{"formula": "Cs2TeBr6 (Fm-3m, optical)", "source": "measured", "optical gap [eV]": 2.2}
{"formula": "KBr (Fm-3m, lowest absorption peak)", "source": "measured", "optical gap [eV]": 6.7}
{"formula": "SrIn2O4 (Pnma, from a Tauc plot, at an unstated temperature, by diffuse reflectance, on a powder)", "source": "measured", "optical gap [eV]": 3.8}
{"formula": "Ne (Fm-3m, n=1 exciton in vacuum-ultraviolet absorption)", "source": "measured", "optical gap [eV]": 17.59}
{"formula": "PbClF (P4/nmm, transmission edge)", "source": "measured", "optical gap [eV]": 4.59}
{"formula": "Cs4Cd(BiCl6)2 (R-3m, nanostructure, UV-vis absorption)", "source": "measured", "optical gap [eV]": 3.49}
{"formula": "In0.93Ga0.07N (F-43m, spectroscopic ellipsometry)", "source": "measured", "optical gap [eV]": 1.08}
{"formula": "TeO2 (Pbca, optical absorption)", "source": "measured", "optical gap [eV]": 3.7}
{"formula": "Zn0.96Al0.04O (P63mc, film, optical transmission)", "source": "measured", "optical gap [eV]": 3.32}
{"formula": "CsPbCO3F (P-6m2, at an unstated temperature, by UV-visible diffuse reflectance)", "source": "measured", "optical gap [eV]": 4.15}
{"formula": "Al2.1Ga0.9Si0.0005N3 (P63mc, film, UV-visible absorption edge, 295 K)", "source": "measured", "optical gap [eV]": 5.11}
{"formula": "Ta2NiS5 (Cmcm, for direct transitions, at an unstated temperature, by infrared spectroscopy, on a single crystal)", "source": "measured", "optical gap [eV]": 0.27}
{"formula": "MoSe2 (P63/mmc, few layer, 3 layers, 2H, photoluminescence, 300 K)", "source": "measured", "optical gap [eV]": 1.35}
{"formula": "Mg0.9Ti1.1N2 (Fm-3m, 75 nm, transmission and reflection)", "source": "measured", "optical gap [eV]": 2.3}
{"formula": "BiI3 (R-3, the lowest bright exciton, at 50 K, by optical reflectance, on a single crystal)", "source": "measured", "optical gap [eV]": 2.06}
{"formula": "Cs2SnI0.43Cl5.57 (Fm-3m, UV-vis diffuse reflectance)", "source": "measured", "optical gap [eV]": 3.32}
{"formula": "BiTeCl (P63mc, infrared transmission onset, 5 K)", "source": "measured", "optical gap [eV]": 0.77}
{"formula": "Sn0.784Mg0.216O2 (P42/mnm, film, optical absorption)", "source": "measured", "optical gap [eV]": 4.55}
{"formula": "Sn0.909B0.091O2 (P42/mnm, film, transmittance)", "source": "measured", "optical gap [eV]": 3.73}
{"formula": "LaIO (P4/nmm, powder, diffuse reflectance edge)", "source": "measured", "optical gap [eV]": 4.82}
{"formula": "Hg3AsS4Br (P63mc, taken as an indirect gap, at room temperature, from a Tauc plot of absorption, on a single crystal)", "source": "measured", "optical gap [eV]": 2.43}
{"formula": "Bi2Se3 (R-3m, few layer, 3 layers, tetradymite-type layered, optical absorption)", "source": "measured", "optical gap [eV]": 0.63}
{"formula": "SnTe (Fm-3m, film, FTIR transmission, 295 K)", "source": "measured", "optical gap [eV]": 0.55}
{"formula": "CsI (Pm-3m, film, 500 nm, UV-Vis absorbance)", "source": "measured", "optical gap [eV]": 5.3}